In the laboratory, NaAsS2 (P21/c) shows a unit cell of 23.0 Å³ per atom.
In the laboratory, AgBi2Se3Cl (P21/m) shows a unit cell of 25.3 Å³ per atom.
In the laboratory, Rb2BeO2 (P21/c) shows a unit cell of a = 7.46 Å.
According to lab measurements, KNaTe (Pnma) has a unit cell of a = 8.52 Å, b = 5.13 Å, c = 9.27 Å, 33.8 Å³ per atom.
According to lab measurements, KC6O4N2H3 (Cc, 293 K) has a unit cell of 11.7 Å³ per atom.
In the laboratory, TbNiSb (F-43m) shows a unit cell of a = 6.33 Å, 21.1 Å³ per atom.
In the laboratory, Tb3In5S12 (P21/m) shows a unit cell of 22.6 Å³ per atom.
In the laboratory, FeN2TeS2Cl5 (P21/c) shows a unit cell of 25.7 Å³ per atom.
According to lab measurements, Nb2SnC (P63/mmc, powder) has a unit cell of c = 13.81 Å.
In the laboratory, Ba2Zn(BO3)2 (Pca21) shows a unit cell of a = 15.07 Å.
In the laboratory, Cs2GeO3 (P21/c) shows a unit cell of 22.5 Å³ per atom.
According to lab measurements, Cs2NaPuCl6 (Fm-3m, powder) has a unit cell of a = 10.89 Å.
According to lab measurements, C3H4O2N4 (P21/c, 100 K) has a unit cell of 9.9 Å³ per atom.
According to lab measurements, GaC4PH9Cl5 (P21/c, 153 K) has a unit cell of 15.5 Å³ per atom.
According to lab measurements, KTcO4 (I41/a) has a unit cell of a = 5.63 Å, c = 12.87 Å.
In the laboratory, ZnPo (F-43m, powder) shows a unit cell of a = 6.31 Å.